## CaTiO3 (Pnma, powder, along b, 298 to 1473 K)
Measured results
linear thermal expansion coefficient: 13.46 10⁻⁶/K

## TiC0.6N0.4 (Fm-3m, 298 to 1273 K)
Measured results
linear thermal expansion coefficient: 8.63 10⁻⁶/K